Table 2. Energy gap of some solids
Material	Eg (eV)
Ni3V2O8	2.29
Ga5V2	0
V3Ir	0
MoVC	0
Lu0.5Er0.5VO4	3.68
YVSe2O8	2.7